Measured properties

formula	bulk modulus (measured) [GPa]
Se (P3121, trigonal chain structure)	14.9